| Compound | $E_g$ (eV) |
|---|---|
| YbIn₅Co | 0 |
| YbFe₄P₁₂ | 0 |